Ti₂In₅ is metallic, so its band gap is 0 eV. The accepted value for the band gap of Cd₃In₂Te₆ is about 1.16 eV. What is the band gap of InPb? It has none, as it is a metal. The band gap in Cs₂InAgBr₆ amounts to approximately 2.36 eV. How wide is the band gap in AgGa0.5In0.5Se2? It's 1.4 eV. InI₃ (P21/c)'s band gap is approximately 2.71 eV. With a band gap of around 2.9 eV, InSbMoO₆ is a semiconductor. Another example is Ga0.2In0.8P, with a band gap of approximately 1.54 eV. CuInS0.8Se1.2 is a semiconductor with a band gap of about 1.09 eV. E_g(In₄Se₃) = 0.65 eV.